Forbidden gap
- LaYbS3: 1.6 eV
- YbB6: 0.3 eV